| Compound | $E_g$ (eV) |
|---|---|
| CeInPt4 | 0 |
| Li2Pt3B | 0 |
| Nb5OPt3 | 0 |
| PtBiTe | 0 |
| PtSn4 | 0 |
| YPtSb | 0.16 |
| Mo3Pt | 0 |
| CaPtAs | 0 |
| Ce3Pt3Sb4 | 0.08 |
| PtTi3 | 0 |